The band gap is 0 eV for dicerium tricarbide, 4.0 eV for AgCNO, 0.81 eV for C₂₈H₂₀F₄N₆, 0 eV for Nb₂AsC, 3.5 eV for copper thiocyanate, 0 eV for Y₂I₂C₂, 0 eV for niobium indium carbide, 3.9 eV for C₁₄H₁₀, 5.0 eV for naphthalene and 3.4 eV for manganese(II) carbodiimide.